Energy gap
- KPbBiSe₃: 0.58 eV
- HgIn₂Se₄: 1.45 eV
- Cs₂CdGe₃Se₈: 2.49 eV
- Ag0.5Ga0.5Ge0.5Se2: 1.86 eV
- LaFS0.11Se0.89: 2.23 eV
- BiPdSe: 0 eV